K2Ag2SnS4 has a 2.66 eV gap. ZnAg is a metal, with no gap. Silver indium selenide is a semiconductor whose gap is 1.23 eV. The conduction band of Ag2BiO3 lies approximately 1.25 eV above its valence band.